La2CaB10O19 has a 8.3 eV band gap.

LaSi has a band gap of 0 eV. It is a metal.

Take the band gap of CaLa2Ti3O10 to be about 3.4 eV.

What is the band gap of La2O2SO4? It is approximately 5.3 eV.

LaCo9Si4 has a band gap of 0 eV. It is a metal.

LaPt2Ge2 has no band gap: it is a metal.